What is the energy gap of Cu7GeSe5I? It is 1.37 eV.

La2Rh3Ge5 is metallic, so its energy gap is 0 eV.

For YNiGe3, the energy gap is zero.

What is the energy gap of GeAs? It is 0.8 eV.

AgGaGeS4 is characterized by an energy gap of 2.8 eV.

The energy gap in Pb0.88Ge0.12Se amounts to 0.28 eV.